Energy gap
- Pb5Ge3O11: 3.2 eV
- PbSb: 0 eV
- PbBi0.4Sb1.6Te4: 0.16 eV
- AgPbBiSe3: 0.48 eV
- PdSn2: 0 eV
- PdSe: 0.2 eV